The accepted value for the bandgap of Bi₂Ti₄O₁₁ is 3.24 eV. Ti0.96Cu0.04O2's bandgap is 3.06 eV.